For CuH3C4IN, $E_g$ = 2.28 eV.

Strontium bromide iodide is characterized by a band gap of 5.7 eV.

BiOIO3 ($E_g$ = 3.2 eV) is a wide-gap material.

The accepted value for the band gap of cesium tellurium iodide (Cs2TeI6) is about 1.5 eV.

InI3 (P21/c) has a band gap of 2.71 eV.

Mo6Te6I2 is a metal ($E_g$ = 0 eV).

Silver bismuth tetraiodide (AgBiI4) possesses a band gap of about 1.72 eV.

$E_g$(calcium iodide (CaI2)) = 6.0 eV.

Lithium iodate (LiIO3) has a wider band gap (4.37 eV) than thallium lead iodide (2.3 eV).